LiGaSiS4 has a wider gap (4.11 eV) than FeSi (0.06 eV). Lu2SiO5 is an insulator with a gap of 6.6 eV. With a gap of 1.45 eV, SiAs is a semiconductor.